Laboratory data

composition & method & Debye temperature [K] \\
\hline
Ta0.8Hf0.2 (Im-3m, calorimetric) & experiment & 256 \\
Mn (I-43m) & experiment & 409 \\
Rh (Fm-3m) & experiment & 512 \\
Pd0.15Rh0.85 (Fm-3m, calorimetric) & experiment & 453 \\
CrSi2 (P6422, elastic) & experiment & 793 \\
RhSn4 (P3121, calorimetric) & experiment & 270 \\
ZnAg (Pm-3m, polycrystal, calorimetric) & experiment & 217 \\
Nb3CrS6 (P6322, calorimetric) & experiment & 419 \\